formula	elastic constant C44 (experimental) [GPa]
Al0.995Fe0.005HO2 (Pnma)	98
BaF2 (Fm-3m)	25.42
NaF (Fm-3m)	28.22
GaN (F-43m, film, 515 nm, 295 K)	157.7
TiC (Fm-3m)	175
Fe0.612Ni0.388 (Fm-3m)	96
TlInSe2 (I4/mcm)	11.88
ZnTe (F-43m)	32.1
Si (Fd-3m, 300 K)	79.62
NbSi2 (P6222)	145.3
Cu (Fm-3m, 300 K)	75.6
CdF2 (Fm-3m)	21.8
NaBrO3 (P213, 77 K)	16.5
PbTe (Fm-3m, 303.2 K)	13.44
YNi2B2C (I4/mmm, 300 K)	67
B5.6C (R-3m)	164.8
Tl (Im-3m, at 523 K, by inelastic neutron scattering)	12
Fe3Al (Fm-3m)	131.7
NdScO3 (Pnma)	89.5
GeO2 (P3121)	38.6
EuTiO3 (Pm-3m, cubic perovskite, 370 K)	117
YS (Fm-3m)	30
Nb3Sn (Pm-3n, 300 K)	40.8
Nb0.28Mo0.72 (Im-3m, 298 K)	86.63